Li2PtO3
Energy gap: 2.3 eV

RbPb2Nb3O10
Energy gap: 2.6 eV